GaNb4S8
Band gap: 0.13 eV

Pb7Sb8S19
Band gap: 1.4 eV

Ag3AsS3
Band gap: 2.0 eV

BaMnSnS4
Band gap: 1.9 eV

P2Pd3S8
Band gap: 2.12 eV

Ba2As2S5
Band gap: 2.02 eV